compound, source, value [kHz]
"ZnO (P63mc, 7.6 K): Upper limit on the 8Li hyperfine splitting of isolated interstitial Li at 7.6 K; none was resolved, so the interstitial is an ionised donor with no local moment", lab-measured, 2